Co26Fe13Ni11 (Fm-3m) by measurement -> unit cell a = 3.58 Å